Experimental results

By experiment, one obtains for VPd2 (Immm) an order-disorder temperature of 1178 K.